composition	ordered moment (measured) [μB]
TbP (Fm-3m, powder, for Tb)	6.2
Cu2Fe2Ge4O13 (P21/m, at 1.5 K, by neutron diffraction, on a single crystal, for Fe)	3.62
Mn2PtPd (P4/mmm, L1_0 (CuAu-I type), Pt/Pd disordered, for Mn, 296 K)	4.093
FePd (P4/mmm, powder, for Fe)	3.01
CsCoCl3 (P63/mmc, for Co)	3.11
AlFe2B2 (Cmmm, powder, orthorhombic AlFe2B2 type, for Fe)	1.4
Pr2Zn6Ge3 (P-62m, at 1.5 K, by neutron diffraction, for Pr)	2.97
SrMnSb2 (Pnma, orthorhombic Pnma, for Mn)	3.8